As measured, La3Pt4 (R-3, with under 20% LaPt₂ impurity, up to 2 K, by relaxation calorimetry, on a polycrystal) is found to have a Sommerfeld coefficient of 15.5 mJ/(mol K²).